With a band gap of around 1.81 eV, TlBiP₂S₆ is a semiconductor. The band gap of Tl₄PbTe₃ is 0.19 eV. La₃Tl has no band gap: it is a metal. With a band gap of about 0.6 eV, AgTlTe₂ is a semiconductor.